Ga2Se0.3Te2.7 is characterized by a band gap of around 1.15 eV. E_g(GaP) = 2.26 eV. With a band gap of about 2.91 eV, Cs₂Ga₂S₅ is a semiconductor. What is the band gap of In0.82Ga0.18As? It is 0.54 eV. Ga₃Zr has no band gap: it is a metal. What is the band gap of CeAl₂Ga₂? It has none, as it is a metal.